formula	value (measured) [GPa per GPa]
FeAsS (P21/c, powder): Pressure derivative K0' of the bulk modulus of arsenopyrite under hydrostatic compression (not biaxial strain), from a third-order Birch-Murnaghan fit up to 28.2 GPa with K0 = 123(9) GPa. Positive means it stiffens when compressed; uncertainty 0.8	5.2